Going from Eu3InP3 to europium(II) hydride, the energy gap rises from 0.5 eV to 1.85 eV. Eu2CuO4's energy gap is 1.7 eV. EuNiGe3 is metallic, so its energy gap is 0 eV. Eg(europium(III) oxide (Eu2O3)) = 4.3 eV. Europium monoxide (Eg = 1.12 eV) is a semiconductor.